Nb₂SnC is metallic, so its band gap is 0 eV.

Take the band gap of K₂HgSnSe₄ to be approximately 2.01 eV.

Sn1.03Te has a 0.21 eV band gap.

Zr₅Sn₃ is a metallic conductor, and has no band gap.

SmOCl is known to have a band gap of 4.74 eV.

The accepted value for the band gap of SmSF is about 2.53 eV.

SmInO₃ is characterized by a band gap of 4.12 eV.

Sm(FeGe)₂ is metallic, so its band gap is 0 eV.

Sm₂Te₃'s band gap is 0.7 eV.

For Sr₃MgSi₂O₈, $E_g$ = 5.96 eV.